Band gap
- NbAgSe2O7: 3.12 eV
- La(OH)SO4: 5.18 eV
- Sr2Ti0.6Mn0.4O4: 1.8 eV
- PbCO3: 4.4 eV
- Eu2O3: 4.3 eV
- Gd2SO2: 4.6 eV